Lu2SO2
Band gap: 4.48 eV

lutetium monobismuthide (LuBi)
Band gap: 0 eV

lutetium aluminum garnet (Lu3Al5O12)
Band gap: 7.0 eV

Ir2Lu
Band gap: 0 eV

lutetium triiodide
Band gap: 4.2 eV

lutetium manganite
Band gap: 1.1 eV